The bandgap is 1.29 eV for SrCd2P2, 2.4 eV for CsCdCeSe3, 1.55 eV for Cd0.9432Zn0.0568Te, 0.2 eV for Cd0.277Hg0.723Te, 1.95 eV for Cd4SiSe6 and 1.53 eV for Cd0.99Be0.01Te.